Experimental results

composition & method & value [J/g] \\
\hline
Ti (Im-3m): Apparent enthalpy of the hcp (alpha) to bcc (beta) transformation of pure Ti near 1165 K: H(bcc) minus H(hcp), positive when bcc lies higher; upper end of the measured range of 89 to 93 J/g & experiment & 93 \\
Na4P2S6 (C2/m, powder, alpha to beta, 433 K): latent heat of alpha -> beta transition (approximate) & experiment & 8.7 \\
Ti (P6/mmm, polycrystal): Heat of the irreversible omega-to-alpha (hcp) transition of omega-phase Ti with 50.4 at.% Zr, on heating at atmospheric pressure (425-470 degC); a magnitude, as the source does not say whether heat is released or absorbed & experiment & 2.8 \\